The band gap is 2.55 eV for K₂PdC₂, 4.12 eV for KPb₂Br₅, 1.1 eV for K₃Sb (α) and 2.2 eV for K₃Sm(AsS₄)₂.